Strontium pyroantimonate (Sr2Sb2O7) is a wide-gap material whose forbidden gap is 4.0 eV.

For indium(III) hydroxide, $E_g$ = 5.15 eV.

$E_g$(lanthanum tantalum oxynitride (LaTaON2)) = 2.0 eV.

Pb0.67La0.22TiO3 possesses a forbidden gap of 3.26 eV.

$E_g$(hafnia) = 5.8 eV.

Another example is sodium tetratungstate, with a forbidden gap of 3.1 eV.